Values from experiment

AsFeO3Sr2V (P4/nmm, from 7 to 293 K, by Mössbauer spectroscopy, on a polycrystal, for Fe) | experimental | quadrupole splitting 0.27 mm/s
SrFeO2 (P4/mmm, at 473 K, by Mössbauer spectroscopy, on a powder, for Fe) | experimental | quadrupole splitting 1.06 mm/s
SnO (P4/nmm, at room temperature, by Mössbauer spectroscopy, on a bulk sample, for Sn) | experimental | quadrupole splitting 1.34 mm/s
FeSe (P4/nmm, at 120 K, by Mössbauer spectroscopy, on a powder, for Fe) | experimental | quadrupole splitting 0.287 mm/s
NaAu2 (Fd-3m, at 4.2 K, by Mössbauer spectroscopy, for Au) | experimental | quadrupole splitting 3.743 mm/s
LiFePO4 (Pnma, at room temperature, by Mössbauer spectroscopy, on a powder, for Fe) | experimental | quadrupole splitting 2.964 mm/s
RhSnY (P-62m, at 78 K, by ¹¹⁹Sn Mössbauer spectroscopy, for Sn) | experimental | quadrupole splitting 0.68 mm/s
FeSb2 (Pnnm, at 295 K, by Mössbauer spectroscopy, on single crystals, for Fe) | experimental | quadrupole splitting 1.275 mm/s